Hf has a bandgap of 0 eV. It is a metal. C₁₀H₈ and H₂O have bandgaps of 5.0 and 7.4 eV, respectively. The bandgap of CuH₃C₄IN is about 2.28 eV.